TmTe
Band gap: 0.3 eV

Tm2Fe3Si5
Band gap: 0 eV

Tm
Band gap: 0 eV

Tm(FeGe)2
Band gap: 0 eV

TmSbPd
Band gap: 0.09 eV

CsCdTmTe3
Band gap: 2.01 eV